Tetraboron carbide (B₄C) is a semiconductor. Its band gap is around 2.09 eV.

The band gap of B₁₂Y is 0 eV, as it is metallic.

The conduction band of B (β-rhombohedral) lies 1.56 eV above its valence band.

GdRh₃B has no band gap: it is a metal.

Boron oxide is an insulator. Its band gap is around 9.0 eV.

YB₂C₂ is a metal ($E_g$ = 0 eV).

Mn₃B₄ is a metallic conductor, and has no band gap.

What is the band gap of Sr₃B₆Rh₈? It has none, as it is a metal.

The conduction band of Ba₂B₅O₉Cl lies 6.56 eV above its valence band.

Nickel monoboride has a band gap of 0 eV. It is a metal.